Laboratory data

compound, source, unit cell
"NaScF4 (P31, 293 K)", measured, "a = 12.97 Å, c = 9.27 Å, 12.5 Å³ per atom"
Tl4SnS3 (P4/ncc), measured, "a = 8.3 Å, c = 12.65 Å, 27.3 Å³ per atom"
LuAl7Au3 (R-3c), measured, "a = 7.99 Å, c = 20.91 Å, 17.5 Å³ per atom"
"RuB2 (Pmmn, powder)", measured, a = 2.87 Å
ErVO4 (I41/amd), measured, "a = 7.1 Å, c = 6.27 Å"
"Rb2Pd3Se4 (Fddd, powder)", measured, c = 6.35 Å
K4Cu4Cl10O (C2/c), measured, 24.9 Å³ per atom
"Ca2NiN2 (I4/mmm, powder)", measured, "a = 3.57 Å, c = 12.19 Å"
ScPO4 (I41/amd), measured, "a = 6.57 Å, c = 5.79 Å, 10.4 Å³ per atom"
"C7H3BiNO5 (P-1, 300 K)", measured, 11.5 Å³ per atom
"La6Ni7Si4 (Pbcm, 295 K)", measured, "a = 6.07 Å, b = 7.49 Å, c = 29.68 Å"
"TlSbF6 (R-3, powder)", measured, c = 7.95 Å
PbClF (P4/nmm), measured, "a = 4.11 Å, c = 7.23 Å, 20.3 Å³ per atom"
"TiCdO3 (Pnma, powder, 300 K)", measured, "a = 5.42 Å, b = 7.62 Å, c = 5.31 Å"
Hf0.983Mn0.017S2 (P-3m1), measured, c = 5.86 Å
"ScH6Br3N2 (P-1, 293 K)", measured, 15.6 Å³ per atom